CeIr2Si2 has no band gap: it is a metal.

The valence and conduction bands of CaIrO3 are separated by 0.34 eV.

Ir3Th is a metal, with no band gap.

The band gap of IrAsSb is 0.4 eV.

UIr is a metal, with no band gap.

Ir3Th7 is a metal (E_g = 0 eV).

IrSb2 exhibits a band gap of around 0.98 eV.

What is the band gap of IrI3? It is 1.49 eV.

Ti4Ir2O has no band gap: it is a metal.

Li2IrSi3 has no band gap: it is a metal.